formula & method & ordered moment [μB] \\
\hline
ScMn6Sn6 (P6/mmm, powder, for Mn, 2 K) & experiment & 2.15 \\
MnNi (P4/mmm, for Mn) & experiment & 3.8 \\